Another example is lutetium(III) oxide, with a gap of about 5.5 eV. BaZr0.92Fe0.08O3 is known to have a gap of approximately 3.2 eV. Nickel(II) aluminate (E_g = 3.34 eV) is a wide-gap material. The gap in Li2CuMo2O8 amounts to 1.54 eV. Magnesium titanium trioxide (MgTiO3) is a wide-gap material with a gap of 3.7 eV. The gap of tetrapotassium hexaniobate is 3.3 eV.